The bandgap is 2.75 eV for bismuth tin oxide and 3.21 eV for Ti0.995V0.005O2.